Band-gap energy
- OsSiZr: 0 eV
- SmHfO2N: 2.85 eV